formula & method & unit cell \\
\hline
Sr2B8Ru7 (P42/m) & experiment & a = 6.44 Å, c = 10.16 Å, 12.4 Å³ per atom \\
K5Zn4Sn5H4S17N (I-4m2, 293 K) & experiment & a = 13.81 Å, c = 9.68 Å, 25.7 Å³ per atom \\
K2SnCl6 (P4/mnc) & experiment & a = 7.06 Å, c = 9.98 Å, 27.6 Å³ per atom \\
ZrSiO4 (I41/amd, zircon, tetragonal) & experiment & a = 6.6 Å \\
CrH6SO7 (Cc) & experiment & 9.3 Å³ per atom \\
LuB2Ru (Pnma) & experiment & a = 5.81 Å, b = 5.23 Å, c = 6.28 Å, 11.9 Å³ per atom \\
SnP2H18C6Cl4 (P21/c, 188 K) & experiment & 12.0 Å³ per atom \\
SiO2 (P3221) & experiment & a = 4.92 Å, c = 5.41 Å, 12.6 Å³ per atom \\
Ca4TiN4 (P-1) & experiment & 15.8 Å³ per atom \\
CeAuMg (P-62m) & experiment & a = 7.74 Å, c = 4.22 Å \\
V5O9 (P-1) & experiment & 10.1 Å³ per atom \\
C7H9AgI2N (P-1, 298 K) & experiment & 13.7 Å³ per atom \\
Ce2CuSi3 (P6/mmm) & experiment & a = 4.06 Å, c = 4.29 Å \\
HfCu5Sn2 (P63/mmc, polycrystal) & experiment & c = 15.42 Å \\
H6C3O2 (P21/c) & experiment & 9.1 Å³ per atom \\
SrDyCuTe3 (Cmcm, 293 K) & experiment & b = 14.43 Å \\
C21H21ClSn (R3, 298 K) & experiment & a = 16.94 Å, c = 5.92 Å, 11.1 Å³ per atom \\
C30H18 (C2/c, 296 K) & experiment & a = 22.87 Å, b = 5.36 Å, c = 16.93 Å \\
TaTe4 (P4/mcc) & experiment & a = 6.51 Å, c = 6.81 Å \\
Dy2BiO2 (I4/mmm, powder) & experiment & c = 13.23 Å \\
UIrAl (P-62m, 295 K) & experiment & c = 4.01 Å \\
H21C4NO6 (P21/m, 150 K) & experiment & 8.3 Å³ per atom \\
TiBr2 (P-3m1) & experiment & a = 3.63 Å \\
TeO2 (P43212, powder) & experiment & a = 4.81 Å, c = 7.61 Å \\
CrGeTe3 (R-3, 270 K) & experiment & a = 6.81 Å, c = 20.44 Å, 27.4 Å³ per atom \\
Os (P63/mmc) & experiment & a = 2.73 Å, c = 4.32 Å, 14.0 Å³ per atom \\
CeAlGe (I41md, powder, 295 K) & experiment & a = 4.28 Å, c = 14.69 Å \\
CeNdI4 (C2/c) & experiment & 38.3 Å³ per atom \\
Bi2Se2Te (R-3m) & experiment & a = 4.22 Å \\
RhGe4 (P3121, 300 K) & experiment & a = 6.19 Å, c = 7.8 Å \\
Cu2SnS2.4Se0.6 (Cc) & experiment & b = 11.57 Å \\
DyFeWO6 (Pna21, powder, polar orthorhombic, ordered Fe/W, Pna2_1 setting, 300 K) & experiment & a = 10.98 Å, b = 5.19 Å, c = 7.35 Å \\